Cs3Sb1.48Bi0.52Cl9 has an energy gap of 2.83 eV. CsBa2GeS4Cl is a wide-gap material with an energy gap of 3.33 eV.